ThNiAsN
Bandgap: 0 eV

YN
Bandgap: 1.5 eV

Cu3N
Bandgap: 1.75 eV

C22H18NPCuI
Bandgap: 2.3 eV

ZnGeGaN3
Bandgap: 3.03 eV

AgH3C4IN
Bandgap: 2.92 eV